Experimental results

[measured] YVO4 (I41/amd): Unit-cell volume (four formula units) of scheelite-type YVO4 (I41/a) at zero pressure, against 319.15 A3 for the zircon type (I41/amd): value = 284.48 A3